Band gap
- CsZnErTe3: 2.12 eV
- Cs2SnCl5.11Br0.89: 4.42 eV